Laboratory data

Experiments find that K2AgAs (C2221) has a unit cell of b = 7.92 Å.
Experiment gives Ba(AgGe)2 (I4/mmm) a unit cell of a = 4.58 Å, c = 10.69 Å.
Experiments find that NaInS2 (R-3m) has a unit cell of a = 3.803 Å, c = 19.89 Å, 20.76 Å³ per atom.
Experiment gives As (R-3m) a unit cell of c = 10.547 Å.
Experiment gives Nb2SnC (P63/mmc, powder, 293 K) a unit cell of a = 3.247 Å, c = 13.771 Å.
Experiment gives TbMn0.9Ga0.1O3 (Pnma, doped, orthorhombic distorted perovskite, 300 K) a unit cell of c = 5.3 Å.
Experiment gives Tb3Rh2In4 (P-6, powder) a unit cell of a = 7.788 Å, c = 3.802 Å.
Experiment gives H5C5INCl (P-1, 295 K) a unit cell of 14.76 Å³ per atom.
Experiments find that Ge4Se9 (Pca21, 291 K) has a unit cell of a = 17.805 Å, b = 7.002 Å, c = 12.071 Å, 28.94 Å³ per atom.
Experiments find that Be3Fe4Si3SO12 (P-43n, 293 K) has a unit cell of a = 8.232 Å, 12.13 Å³ per atom.
Experiments find that Cs2SiP4H2O14 (P-1) has a unit cell of 14.38 Å³ per atom.
Experiments find that CaMgSi2O6 (C2/c) has a unit cell of 10.97 Å³ per atom.